compound	Néel temperature (measured) [K]
EuSe (Fm-3m, roughly)	4.6
TbSiIr (Pnma, by magnetic measurements, on a polycrystal)	32
EuZn2As2 (P-3m1, by magnetic susceptibility and heat capacity, on a single crystal)	19.2
LiV(SiO3)2 (C2/c, by nuclear magnetic resonance, on a powder)	24